Take the band gap of Cd0.2995Hg0.7005Te to be 0.23 eV.

Cd0.95Be0.05Te is a semiconductor whose band gap is 1.64 eV.

Cs2CdGe3S8 is a wide-gap material. Its band gap is about 3.38 eV.

CdSb is a narrow-gap material. Its band gap is 0.45 eV.